SrFeO3 (Pm-3m): Co fraction x in SrFe1-xCoxO3 from which the ground state is ferromagnetic (Curie temperatures of 245 to 337 K over that range); between x = 0.05 and 0.2 it is a cluster glass by measurement -> value 0.2 Co fraction x on the Fe site